GaV is a metal, with no gap.

How wide is the gap in Ti0.9375V0.0625O2? It's about 2.91 eV.